KC3 is a metal, with no forbidden gap. Consider Na0.35K0.65AsSe2, which has a forbidden gap of approximately 2.01 eV.